GdBrH2
Band gap: 2.66 eV

Mg0.375Mn0.625GeN2
Band gap: 2.7 eV